The band gap is 1.56 eV for BaHgSe2, 2.24 eV for Ba2GdInSe5, 4.4 eV for Rb2Ba(MoO4)2, 3.7 eV for BaTeO3 (P21/m), 3.8 eV for BaZn(SeO3)2, 3.2 eV for BaCuSF, 2.49 eV for BaHgGeSe4, 4.43 eV for Ba2Si5N8, 1.6 eV for BaSe3 and 0 eV for Ba2Ti2Fe2As4O.